Na2In2SiS6 is a wide-gap material. Its band gap is around 3.27 eV.

Going from InAs to Ba3Sc0.5In1.5O5Cu2S2, the band gap rises from 0.36 eV to 2.09 eV.

The accepted value for the band gap of Ba3In2O5Cu2S1.5Se0.5 is 1.65 eV.